| Material | Energy gap (eV) |
|---|---|
| holmium orthoniobate | 4.93 |
| SrBiClO₂ | 3.5 |
| neodymium gallium oxide | 3.8 |
| rubidium molybdenyl iodate (RbMoO₃(IO₃)) | 3.1 |